Measured properties

CaMn2P2 (P-3m1, give or take 0.5, at a low temperature, by neutron diffraction, on a single crystal, for Mn) | measured | ordered moment 4.2 μB
Sr2CrWO6 (Fm-3m, powder, for W) | measured | ordered moment -0.33 μB
Mn(C2N3)2 (Pnnm, powder, for Mn) | measured | ordered moment 4.61 μB
FeCl3 (R-3, at 4.2 K, by neutron diffraction, for Fe) | measured | ordered moment 4.3 μB
LaNb2CrClO7 (P4/mmm, powder, for Cr) | measured | ordered moment 3.7 μB
CeRhC2 (P41, powder, tetragonal CeRhC2-type, for Ce, 0.3 K) | measured | ordered moment 0.682 μB
FeP (Pnma, powder, orthorhombic MnP-type, for Fe) | measured | ordered moment 0.4 μB
Ba2NiMoO6 (Fm-3m, powder, for Ni) | measured | ordered moment 2.04 μB
CuFeSb (P4/nmm, powder, for Fe) | measured | ordered moment 1.5 μB
Cr0.898Fe0.102 (Im-3m, for Cr, 4.2 K) | measured | ordered moment 0.42 μB
LaFeNi4 (P6/mmm, for Ni, 20 K) | measured | ordered moment 0.36 μB
Ba2YRuO6 (Fm-3m, powder, for Ru) | measured | ordered moment 2.1 μB
RbCoCl3 (P63/mmc, powder, for Co, 1.5 K) | measured | ordered moment 3.19 μB
Sr2Cu3(ClO2)2 (I4/mmm, for Cu, 10 K) | measured | ordered moment 0.8 μB
MnCoSi (Pnma, powder, for Mn) | measured | ordered moment 2.2 μB
CaMnSi (P4/nmm, powder, for Mn) | measured | ordered moment 3.27 μB